CuInS1.2Se0.8 (I-42d, diffuse reflectance) | lab-measured | band gap 1.16 eV
Cs2AgBiBr6 (Fm-3m, double perovskite, diffuse reflectance) | lab-measured | band gap 1.95 eV
Gd2TiZnO6 (P21/c, powder, diffuse reflectance) | lab-measured | band gap 3.8 eV
Cd0.908Zn0.092Te (F-43m, zinc blende alloy, surface photovoltage spectroscopy, 300 K) | lab-measured | band gap 1.56 eV